PdSSe exhibits a bandgap of approximately 0.65 eV.

Lead(II) selenate (PbSeO4) possesses a bandgap of 4.3 eV.

$E_g$(PbTe0.65Se0.35) = 0.3 eV.

The bandgap in Ba4Ga4SnSe12 amounts to around 2.16 eV.

Cs2SnP2Se6 is a semiconductor. Its bandgap is around 2.06 eV.

Lanthanum sesquiselenide (La2Se3) ($E_g$ = 2.3 eV) is a semiconductor.

CZTSe (Cu2ZnSnSe4) is a semiconductor with a bandgap of 1.0 eV.

The bandgap of PtBiSe is 0 eV, as it is metallic.

Cs2HgSn3Se8 ($E_g$ = 1.96 eV) is a semiconductor.

What is the bandgap of Sr1.3Pb0.7GeSe4? It is 1.65 eV.